The accepted value for the band gap of NdFeO3 is around 2.06 eV.

What is the band gap of Pu2TeO2? It is approximately 0.65 eV.

The band gap of Lu0.5Nd0.5VO4 is about 3.65 eV.

The accepted value for the band gap of Sr2ZnO2Cl2 is 3.66 eV.